In0.7Ga0.3As's band gap is around 0.58 eV.

For Ga0.6In0.4Sb, the band gap is around 0.4 eV.

What is the band gap of PbGa4S7? It is 3.08 eV.

Ga0.2In1.8Se3 (E_g = 1.98 eV) is a semiconductor.

GaZr2 has a band gap of 0 eV. It is a metal.

How wide is the band gap in Li5GaSe4? It's 3.2 eV.